What is the gap of uranium trialuminide? It has none, as it is a metal.

What is the gap of UCo2Zn20? It has none, as it is a metal.